The valence and conduction bands of TbTaO4 are separated by approximately 4.0 eV.

Take the band gap of Cu2OSeO3 to be approximately 2.5 eV.

ZnTiO3 is a wide-gap material. Its band gap is around 3.1 eV.

How wide is the band gap in Gd2InSbO7? It's approximately 2.9 eV.

Ca3SiO ($E_g$ = 0.87 eV) is a semiconductor.

The accepted value for the band gap of CuB2O4 is 4.0 eV.

The band gap of Gd2SiO5 is 5.95 eV.

Cs2Nb4O11 possesses a band gap of approximately 3.7 eV.

For Tl2Mn2O7, the band gap is about 1.6 eV.

Ca3Ti2O7's band gap is about 3.94 eV.